For NaZrCuS3, the bandgap is 1.4 eV. NaInS2's bandgap is 2.3 eV. How wide is the bandgap in Na6ZnSe4? It's about 3.0 eV. Going from trisodium antimonide (Na3Sb) to Na2ZnSe2, the bandgap rises from 1.1 eV to 2.9 eV. Sodium tantalum oxide (NaTaO3) is characterized by a bandgap of 4.0 eV.